Eg(Sr0.97La0.03TiO3) = 3.12 eV. RuTi has a band gap of 0 eV. It is a metal. Eg(Sr0.95Ti0.995Cu0.005O3) = 3.3 eV. Zn2TiO4 (Eg = 3.44 eV) is a wide-gap material. TiOsP is a metal, with no band gap. What is the band gap of Ti2Rh? It has none, as it is a metal.